The band gap is 3.87 eV for Cs2SnCl5.6Br0.4 and 3.66 eV for Nd3WO6Cl3.